The valence and conduction bands of LiZnP are separated by 2.04 eV.

PdPAs has a 0.45 eV bandgap.

The bandgap in Cu6PS5Br amounts to 2.2 eV.

NbPRh is metallic, so its bandgap is 0 eV.